Values from experiment

composition & method & ordered moment [μB] \\
\hline
BaMnO3 (P63cm, at 1.7 K, by neutron diffraction, on a powder, for Mn) & experiment & 1.31 \\
Fe3Al (Fm-3m, the larger of two Fe sites' moments, for Fe) & experiment & 2.18 \\
Ba0.85K0.15Fe2As2 (Fmmm, for Fe, 1.7 K) & experiment & 0.702 \\
Mn2Au (I4/mmm, for Mn, 295 K) & experiment & 4.56 \\
NdMn7O12 (C2/m, powder, monoclinic quadruple perovskite I2/m, for Nd, 1.5 K) & experiment & 0.84 \\
YCo3 (R-3m, powder, for Co, 50 K) & experiment & 0.65 \\
CaV2O4 (Pnma, at 4.2 K, by neutron diffraction, on a polycrystal, for V) & experiment & 1.06 \\
Li2.72Fe0.28N (P6/mmm, doped, alpha, hexagonal, for Fe) & experiment & 4.3 \\
Li3Ni2SbO6 (C2/m, powder, for Ni) & experiment & 1.62 \\
LiMnAs (P4/nmm, at 1.6 K, by neutron diffraction, on a powder, for Mn) & experiment & 3.72 \\
UIn3 (Pm-3m, for U) & experiment & 1 \\
ErZrSb (I4/mmm, powder, for Er, 2 K) & experiment & 3.58 \\
EuFe2As2 (Fmmm, 122-type, low-temperature spin-density-wave state, for Eu, 2 K) & experiment & 6.6 \\
Bi1.84Cr0.16Se3 (R-3m, doped, tetradymite-type rhombohedral, for Cr, 5 K) & experiment & 2.1 \\
MnPS2Se (C2/m, layered monoclinic, MnPS3 type, for Mn, 15 K) & experiment & 4.313 \\
La2Ni7 (P63/mmc, powder, hexagonal Ce2Ni7 type, for Ni) & experiment & 0.08 \\
USi2Pd2 (I4/mmm, give or take 0.1, at 5 K, by neutron diffraction, on a single crystal, for U) & experiment & 2.2 \\
Ba2MnMoO6 (Fm-3m, powder, cubic rock-salt-ordered double perovskite, for Mn) & experiment & 4.04 \\
Fe2P (P-62m, for Fe, 77 K) & experiment & 1.7 \\
La2.8Ca0.2OsO7 (Cmcm, doped, orthorhombic ordered defect-fluorite variant, for Os, 5 K) & experiment & 1.2 \\
Ba2TmRuO6 (Fm-3m, powder, for Tm, 10 K) & experiment & 1.91 \\
YGaCo4 (P6/mmm, for Co, 2 K) & experiment & 0.7 \\
HoNi2B2C (I4/mmm, at 1.7 K, by neutron diffraction, on a polycrystal, for Ho) & experiment & 8.62 \\
Tb2Cr2C3 (C2/m, powder, for Tb, 1.8 K) & experiment & 8.82 \\